It takes 2.79 eV to lift an electron across the band gap of CsPbBr0.6Cl2.4. Cesium hexachlorouranate(IV) and caesium chloride (CsCl) have band gaps of 3.17 and 8.3 eV, respectively. For La3WO6Cl3, the band gap is 3.84 eV. The valence and conduction bands of cobalt chloride (CoCl2) are separated by approximately 3.35 eV. The band gap in calcium dichloride (CaCl2) amounts to approximately 10.5 eV. Triniobium octachloride is characterized by a band gap of around 1.12 eV. Rubidium tetrachloroaurate(III) (RbAuCl4) possesses a band gap of about 2.37 eV. The band gap of Ca2FeClO3 is about 2.19 eV. CsSnBr2Cl's band gap is 2.1 eV.